Reported measurements

Si3N4 (P31c, powder, 295 K) was studied experimentally, and its bulk modulus equals 228.5 GPa.